Cu3BiS3 has a 1.2 eV band gap. For Pb19As26S58, $E_g$ = 1.59 eV. What is the band gap of ScCuS2? It is approximately 2.05 eV. How wide is the band gap in HgS? It's 2.0 eV.